Researchers measured Sn0.864In0.048Pd3.088 (Pm-3m) and found that its unit cell is a = 3.98 Å. Researchers measured Tb3ReO7 (Cmcm) and found that its unit cell is a = 10.51 Å, b = 7.364 Å, c = 7.414 Å, 13.04 Å³ per atom. Researchers measured Mg4Ta2O9 (P-3c1) and found that its unit cell is a = 5.165 Å, c = 14.046 Å, 10.82 Å³ per atom. When NbSe2Cl2 (P-1) is measured, the unit cell is 23.68 Å³ per atom.